composition, source, unit cell
"Ba3GaAs3 (Pnma, 200 K)", experimental, c = 6.8 Å
SrCo1.6Ni0.4As2 (I4/mmm), experimental, "a = 4 Å, c = 11.48 Å"
"NaAlAs2O7 (P21/c, 292 K)", experimental, 11.6 Å³ per atom
CuSn (P63/mmc), experimental, "a = 4.19 Å, c = 5.09 Å, 19.3 Å³ per atom"